LiLaSiS₄
Band gap: 3.71 eV

AsI₃(S₈)₃
Band gap: 2.31 eV